FeAgO2 (P63/mmc, orthorhombic setting): Néel temperature of a 2H-AgFeO2 single crystal in zero field: on cooling, the paramagnet orders into an incommensurate antiferromagnetic spin-density wave modulated within the triangular Fe planes (k = (0, q, 0), q ≈ 0.4, orthorhombic setting) by measurement -> value 17 K
GdNi5 (P6/mmm): Curie temperature (ferrimagnetic order) of GdCo3.75Ni1.25, 75% of the Ni in GdNi5 replaced by Co by measurement -> value 730 K
Ba(FeAs)2 (I4/mmm, film): Temperature of the antiferromagnetic ordering and accompanying structural transition, from the resistivity anomaly, with 8% of the Ba replaced by La; down from 135 K in the undoped film by measurement -> value 72 K
Fe3GeTe2 (P63/mmc, powder): Ferromagnetic Curie temperature of Fe2.97GeTe2, with 0.03 vacancies per formula unit on the 11-fold Fe(2) site by measurement -> value 232 K
Sm(MnSi)2 (I4/mmm): Temperature at which the low-temperature ferromagnetic state (Sm sublattice ordered) gives way to antiferromagnetism on warming, with 20% of Si replaced by Ge; 41 K for SmMn2Si2 in the same study by measurement -> value 39 K
Nd (P63/mmc, polycrystal): Néel temperature (magnetic ordering, taken by the author as antiferromagnetic) of dhcp Nd with 50 at.% of the Nd replaced by La, down from 19 K in pure Nd by measurement -> value 8.5 K
WO3 (P4/ncc, powder): Temperature of the tricritical transition of WO3 from P4/ncc (stable below) to P4/nmm (stable above), at which the ordered antiphase rotations of the WO6 octahedra about [001] vanish by measurement -> value 1170 K
Zr(MnGe)6 (P6/mmm, powder): Néel temperature (antiferromagnetic order) of ZrMn6Ge5.6Ga0.4, with Ga in place of 0.4 of the 6 Ge atoms (640 K without Ga) by measurement -> value 611 K
LaCo2AsN (Cmcm, polycrystal): Magnetic ordering temperature (antiferromagnetic with a weak ferromagnetic component) with all Co replaced by Fe, LaFe2AsN; it is 260 K in unsubstituted LaCo2AsN by measurement -> value 560 K
Nb3Al (Pm-3n): Superconducting transition temperature (the value itself, not a shift) of A15 Nb3Al0.95Be0.05, in which 5% of the Al is replaced by Be by measurement -> value 19.6 K
BaCoSO (Cmcm, powder): Néel temperature, below which the Co spins order antiferromagnetically by measurement -> value 222 K
NbB2 (P6/mmm, polycrystal): Superconducting transition temperature (midpoint of the resistive drop) of NbB2 with 75% of the Nb replaced by Mo; pure NbB2 showed no superconductivity by measurement -> value 6.85 K